CuZn
Gap: 0 eV

ZnGa2Te4
Gap: 1.35 eV

K2Mg0.5Zn2.5Se4
Gap: 3.06 eV

Zn4B6O12Se
Gap: 4.42 eV

LaZnPO
Gap: 1.5 eV

Zn2NF
Gap: 2.8 eV

CaZn2N2
Gap: 1.9 eV

Cu2ZnSiTe4
Gap: 1.47 eV

K2ZnTe2
Gap: 3.0 eV

ZnTm2S4
Gap: 3.6 eV